Laboratory data

Q: What unit cell has been measured for Mg(IO3)2 (P21, powder)?
A: a = 10.947 Å, b = 5.135 Å, c = 10.967 Å.

Task: give the experimental result for MgIr2 (P63/mmc).
Answer: unit cell a = 5.169 Å, c = 8.385 Å, 16.17 Å³ per atom

Q: What unit cell has been measured for H9C3BrN (P21/c, 295 K)?
A: 9.87 Å³ per atom.

Q: What unit cell has been measured for Ti0.982Nb0.118Al0.900 (P4/mmm)?
A: c = 4.06 Å.

Task: give the experimental result for Ce3F2Se2TaO4 (Pnma, orthorhombic La3F2Se2NbO4 type, Pnma setting, 293 K).
Answer: unit cell a = 11.274 Å, b = 3.974 Å, c = 17.982 Å

Q: What unit cell has been measured for Yb4Ge3O9F6 (Cmcm)?
A: a = 14.866 Å, b = 10.694 Å, c = 7.028 Å, 12.70 Å³ per atom.

Task: give the experimental result for Ba3HoB3O9 (P63cm).
Answer: unit cell a = 9.425 Å, c = 17.599 Å, 14.10 Å³ per atom

Task: give the experimental result for Cs3Cu2Bi5S10 (Pnnm).
Answer: unit cell a = 15.041 Å, b = 17.994 Å, c = 4.097 Å, 27.72 Å³ per atom

Task: give the experimental result for YPo (Fm-3m).
Answer: unit cell a = 6.251 Å, 30.53 Å³ per atom

Task: give the experimental result for K2IrCl6 (Fm-3m, powder).
Answer: unit cell a = 9.772 Å

Q: What unit cell has been measured for Mn3GaN (Pm-3m)?
A: a = 3.898 Å, 11.85 Å³ per atom.

Task: give the experimental result for Ba2MgSi2O7 (P-421m).
Answer: unit cell a = 8.204 Å, c = 5.406 Å